The valence and conduction bands of Nb8Cu2O21 are separated by approximately 1.65 eV.

NbAgSe2O7 has a 3.12 eV band gap.

It takes around 4.0 eV to lift an electron across the band gap of Y3Si5N9O.

$E_g$(La3Ga5.5Nb0.5O14) = 3.95 eV.

How wide is the band gap in Sr0.95Ti0.995Cu0.005O3? It's around 3.3 eV.

BaPd(SeO3)2 exhibits a band gap of 2.15 eV.

Lithium niobate (LiNbO3) is known to have a band gap of around 4.0 eV.

Take the band gap of YZnAsO to be about 1.9 eV.

The accepted value for the band gap of niobium(V) oxide (Nb2O5) is 3.4 eV.

RbTiPO5's band gap is about 3.35 eV.